RuS1.92 has a 1.29 eV forbidden gap. The forbidden gap of CrTa3S6 is 0 eV, as it is metallic.